Forbidden gap
- La3AsS5Br2: 2.83 eV
- NaLa(WO4)2: 4.07 eV